Ni is a metal (E_g = 0 eV). Yb2Ni12As7 is metallic, so its band gap is 0 eV. For NiMoO4 (C2/m), the band gap is around 2.2 eV. For DyNi2B2C, the band gap is zero. Cu0.9Ni0.1 has no band gap: it is a metal. With a band gap of 4.7 eV, NiCl2 is a wide-gap material.